UAuCu₄
Band gap: 0 eV

Au₃Cu
Band gap: 0 eV

RbAuCl₄
Band gap: 2.37 eV

RbAu(IO₃)₄
Band gap: 2.5 eV

AuAl
Band gap: 0 eV

K₂Au₄CdS₄
Band gap: 2.79 eV

AuZn
Band gap: 0 eV

Au₂Pb
Band gap: 0 eV

USnAu
Band gap: 0 eV

La₃Sb₄Au₃
Band gap: 0.15 eV